Mn1.1Fe0.9P0.5As0.46Ge0.04 (P-62m, hexagonal Fe2P-type, 298 K) by measurement -> unit cell a = 6.197 Å
Tl2HgGeSe4 (I-42m, tetragonal I-42m) by measurement -> unit cell a = 7.998 Å, c = 6.764 Å
Na2Te (Fm-3m) by measurement -> unit cell a = 7.314 Å, 32.60 Å³ per atom
Na2NiFeF7 (Imma) by measurement -> unit cell c = 7.453 Å
C30H16S6 (P21/c, 113 K) by measurement -> unit cell a = 26.259 Å, b = 7.36 Å, c = 6.174 Å
La2Ni7 (P63/mmc, hexagonal Ce2Ni7 type) by measurement -> unit cell c = 24.699 Å
HgSe (F-43m) by measurement -> unit cell a = 6.072 Å, 27.98 Å³ per atom
TiBrO (Pmmn) by measurement -> unit cell c = 8.525 Å